For LaAl₃Au, the bandgap is zero.

For Y₃Sc₂Al₃O₁₂, the bandgap is 6.0 eV.